Os2Sc
Band gap: 0 eV

ScTlS2
Band gap: 1.51 eV

scandium diboride
Band gap: 0 eV

Ba3Sc1.5In0.5O5Cu2S2
Band gap: 2.8 eV